Measured properties

formula, source, value [meV/GPa]
"WS2 (P63/mmc, 295 K): Shift of the direct B exciton energy (the higher, spin-orbit-split transition) of bulk WS2 per GPa of hydrostatic pressure, linear fit up to about 1.7 GPa at room temperature (positive: the energy rises under compression)", measured, 36
"ZnO (P63mc, wurtzite): B gap (Gamma7c - Gamma9v), hydrostatic pressure", measured, 25.3
"ZnO (P63mc, 300 K): Rate at which the shallow donor's ionisation energy rises with hydrostatic pressure (positive: the level moves down, away from the conduction-band edge), from the Hall coefficient at 300 K up to about 8 GPa", measured, 5
"AlN (P63mc, 4-layer polytype, 10 K): Fall in the free-exciton (band-edge) emission energy of AlN per GPa of tensile biaxial stress in the (0001) plane, at 10 K; a positive value means that tension lowers the gap and compression raises it", measured, 45
"Ga2HgS4 (I-4): Pressure coefficient dEg/dP of the direct band gap of HgGa2S4 at high quasi-hydrostatic pressure, linear fit from 14 to about 17 GPa (negative: the gap narrows on further compression); second of two runs, uncertainty ±7 meV/GPa", measured, -20
"BN (P63/mmc, hexagonal (hBN)): indirect band gap, absorption edge shift", measured, -36
"SnO2 (P42/mnm, 7 K): Hydrostatic pressure coefficient of the exciton binding energy of rutile SnO2 at 7 K; positive means the exciton is bound more strongly under compression", measured, 0.87